{"formula": "InP (F-43m, zincblende, 77 K): magnitude of linear band gap reduction per % Bi on the P site, from absorption edge", "source": "experimental", "value [meV/%Bi]": 91}